| formula | ordered moment [μB], experimental |
|---|---|
| KUO3 (Pm-3m, roughly, at a low temperature, by neutron diffraction, on a powder, for U) | 0.2 |
| NdGaO3 (Pnma, roughly, below about 1 K, by neutron diffraction, on a powder, for Nd) | 1.1 |
| BaCoO3 (P63/mmc, by neutron diffraction, on a powder, for Co) | 0.53 |
| LaPr3(CoP)8 (I4/mmm, for Co, 4 K) | 0.87 |
| CeRhC2 (P41, powder, tetragonal CeRhC2-type, for Ce, 0.3 K) | 0.682 |
| CeRh0.77Co0.23In5 (P4/mmm, for Ce, 1.5 K) | 0.59 |
| ErTiGe (P4/nmm, powder, for Er, 2 K) | 8.6 |
| CaCu2O3 (Pmmn, for Cu) | 0.2 |